Bandgap
- Sr₂FeNbO₆: 2.06 eV
- ZnFe₄CoO₈: 1.31 eV
- Fe₂P: 0 eV
- Cs₂FeAgCl₆: 1.55 eV
- SrFe₂P₂: 0 eV
- FeP₂: 0.37 eV